Sr3Sc2Ag2Se2O5 and SrZnSnS4 have gaps of 2.4 and 2.83 eV, respectively.

Strontium selenide is known to have a gap of 3.81 eV.

SrCdGeS4's gap is about 2.6 eV.

What is the gap of Sr2Co(BO3)2? It is approximately 3.5 eV.

Strontium sulphide has a 4.1 eV gap.

Consider SrZn2P2, which has a gap of 1.7 eV.

What is the gap of SrIr4In2Ge4? It is 0.25 eV.

The gap in Li2SrSnS4 amounts to around 3.1 eV.

Take the gap of SrZnGeS4 to be 3.63 eV.